formula	unit cell (measured)
H6CSN4 (P21/c)	9.31 Å³ per atom
Ba3CoTa2O9 (P-3m1, powder, hexagonal (trigonal) triple perovskite, 300 K)	a = 5.775 Å, c = 7.091 Å
MgH22SO15 (P-1, powder, 267 K)	a = 6.746 Å, b = 6.817 Å, c = 17.28 Å
TbSb (Fm-3m)	a = 6.181 Å, 29.52 Å³ per atom
Nb5Se4 (I4/m, powder, 298 K)	a = 9.852 Å
C14H16N2O8Zn (P-1, 223 K)	9.07 Å³ per atom
CeIn3 (Pm-3m)	a = 4.689 Å
Bi6Te2O15 (Pnma, powder, orthorhombic pingguite, Pnma setting, 300 K)	a = 10.611 Å, b = 22.745 Å, c = 5.399 Å
Ca4IrO6 (R-3c, 293 K)	a = 9.303 Å, c = 11.086 Å, 12.59 Å³ per atom
HoSe (Fm-3m)	a = 5.68 Å, 22.91 Å³ per atom
Ce6P17Pd6 (I-43m)	a = 10.339 Å, 19.05 Å³ per atom
Li2O (Fm-3m)	a = 4.612 Å, 8.18 Å³ per atom
UTe(PbO4)2 (P21/c, 296 K)	a = 5.742 Å, b = 7.789 Å, c = 7.928 Å
CeO2 (Fm-3m, polycrystal)	a = 5.409 Å
C4H11NO2 (P21/c, powder, 300 K)	b = 11.042 Å
YbCuAl (P-62m, powder, hexagonal ZrNiAl type, 300 K)	a = 6.936 Å, c = 4.004 Å